Cs2Sn0.5Ti0.5Br6 exhibits a band gap of 1.82 eV. Sodium orthothiostannate possesses a band gap of approximately 3.25 eV. Rb2SnBr5.5I0.5 is known to have a band gap of about 2.29 eV. The band gap of dicalcium stannide (Ca₂Sn) is 0.9 eV.